{"formula": "Y2SiO5 (C2/c, least principal value)", "source": "experimental", "static permittivity": 9.8}
{"formula": "Sr2CoSi2O7 (P-421m, polycrystal)", "source": "experimental", "static permittivity": 8.9}